Table 3. Energy gap of some solids
Material	$E_g$ (eV)
Cs2ZnGe3S8	3.32
Zn0.9Mn0.1Ga2Se4	2.34
ZnGa2GeN4	3.02
Zn0.33Cd0.67Se	1.99
zinc rhodium oxide	2.2
zinc silicon diarsenide	1.7